## Ho2O3 (Ia-3, 298.15 K)
Measured results
standard entropy: 156.4 J/(mol K)